| Compound | Band gap (eV) |
|---|---|
| CsCa2Nb3O10 | 3.65 |
| Pb2Nb2Se4O15 | 3.15 |